| Material | Eg (eV) |
|---|---|
| PRhTa | 0 |
| LuPO4 | 8.27 |
| Cd3PCl3 | 2.7 |
| Cu6PS5Cl | 2.22 |
| BaOs4P12 | 0 |
| CdGeP2 | 1.8 |
| LaORuP | 0 |
| Cd2P3I | 1.74 |
| AgZnPS4 | 2.76 |
| CdSiP2 | 2.2 |